formula, source, unit cell
K3TbSi2O7 (P63/mcm), measured, "a = 9.887 Å, c = 14.386 Å, 15.61 Å³ per atom"
"Na3UO4 (Fm-3m, 295 K)", measured, a = 4.77 Å
Eu2GeS4 (P21/m), measured, 24.56 Å³ per atom
SmZn12 (I4/mmm), measured, "a = 8.927 Å, c = 5.215 Å, 15.98 Å³ per atom"
K2TiSi6O15 (P-1), measured, 13.22 Å³ per atom
EuZnSn (Pnma), measured, "a = 7.894 Å, b = 4.767 Å, c = 8.079 Å"
"C10H6CoN6NaO8 (P-1, 293 K)", measured, 10.81 Å³ per atom
La0.5Pb0.5MnO3 (R-3c), measured, "a = 5.484 Å, c = 13.383 Å"
"NaInP2O7 (P21/c, 293 K)", measured, 12.70 Å³ per atom
"Sn0.90Co0.10O2 (P42/mnm, nanostructure)", measured, "a = 4.739 Å, c = 3.189 Å"
Fe2P (P321), measured, "a = 5.852 Å, c = 3.453 Å, 11.38 Å³ per atom"
Ca2SiO4 (Pnma), measured, "a = 11.224 Å, b = 6.778 Å, c = 5.081 Å, 13.81 Å³ per atom"
FeF3 (Fd-3m), measured, "a = 10.325 Å, 17.20 Å³ per atom"
Lu6Ge4O17 (P2/c), measured, 13.47 Å³ per atom
"C8H9N (P-1, 300 K)", measured, 9.22 Å³ per atom
"In0.8799Sn0.1201 (I4/mmm, 78 K)", measured, c = 5.042 Å
"Zr6FeSb2 (P-62m, polycrystal)", measured, "a = 7.756 Å, c = 3.658 Å"
"SmFeTeO6 (P-3, powder)", measured, a = 5.179 Å
"VBr3 (R-3, rhombohedral BiI3-type, hexagonal setting, 100 K)", measured, "a = 6.371 Å, c = 18.376 Å"
GdInAg2 (Fm-3m), measured, a = 6.965 Å
"KMnSb (P4/nmm, powder, 11 K)", measured, a = 4.629 Å
"PbF2 (Pnma, powder, cotunnite (alpha), Pnma setting, 300 K)", measured, "a = 6.447 Å, b = 3.902 Å, c = 7.651 Å"
"H2C2NO (Pnma, 293 K)", measured, "a = 11.867 Å, b = 12.222 Å, c = 6.429 Å, 9.71 Å³ per atom"
"Li4Be3As3ClO12 (P-43n, 298 K)", measured, "a = 8.237 Å, 12.15 Å³ per atom"